Bi3Sr is a metal ($E_g$ = 0 eV).

Take the band gap of Bi2MoO6 to be 2.7 eV.

Mg3Sb1.1Bi0.9's band gap is around 0.24 eV.

NaBi(WO4)2 has a 3.47 eV band gap.

Bi2CrO6 has a wider band gap (2.05 eV) than silver bismuth ditelluride (AgBiTe2) (0.3 eV).